Measured properties

Measurements on CsVP2S7 (C2, 293 K) yield a unit cell of a = 8.601 Å, b = 9.518 Å, c = 6.729 Å.

Measurements on LiC5O4NH8 (P1, 143 K) yield a unit cell of 8.31 Å³ per atom.

Measurements on C4SeBr4 (P21/c) yield a unit cell of 23.27 Å³ per atom.

Measurements on Mo4O11 (Pna21) yield a unit cell of a = 24.476 Å, b = 6.752 Å, c = 5.457 Å, 15.03 Å³ per atom.

By experiment, one obtains for NaBi2AuO5 (P-4b2) a unit cell of a = 12.2 Å, c = 3.867 Å, 15.99 Å³ per atom.

By experiment, one obtains for CuSbS2 (Pnma, powder) a unit cell of a = 6.016 Å, b = 3.797 Å, c = 14.499 Å.

Measurements on CH2O3N4 (P21/c, 99 K) yield a unit cell of 10.63 Å³ per atom.

By experiment, one obtains for Ca2Gd0.99Eu0.01SbO6 (P21/c) a unit cell of a = 5.588 Å, b = 5.847 Å.

Measurements on C16H11O (P21/c, 93 K) yield a unit cell of 9.72 Å³ per atom.

By experiment, one obtains for SnPS3 (P21/c) a unit cell of 22.66 Å³ per atom.

By experiment, one obtains for TaS2 (P63/mmc) a unit cell of a = 3.314 Å, c = 12.097 Å, 19.18 Å³ per atom.

Measurements on HfZrTaNbC4 (Fm-3m, 99% dense) yield a unit cell of a = 4.553 Å.